Experimental results

compound & method & unit cell \\
\hline
SrAg4As2 (R-3m) & experiment & c = 24.041 Å \\
TmN (Fm-3m, powder) & experiment & a = 4.8 Å \\
PbO (P4/nmm, 30 K) & experiment & a = 3.967 Å, c = 4.994 Å, 19.65 Å³ per atom \\
NbTe4 (P4/mcc) & experiment & a = 6.499 Å, c = 6.837 Å, 28.88 Å³ per atom \\
H10C5Br2O2 (P21/c, 173 K) & experiment & 10.78 Å³ per atom \\
MnSe (F-43m) & experiment & a = 5.82 Å, 24.64 Å³ per atom \\
PrNi0.4Co0.6O3 (Pnma, orthorhombic perovskite, 300 K) & experiment & a = 5.376 Å, b = 7.611 Å, c = 5.388 Å \\
LiAlS3Cl4O6 (Pnma) & experiment & a = 9.516 Å, b = 10.174 Å, c = 13.271 Å, 21.41 Å³ per atom \\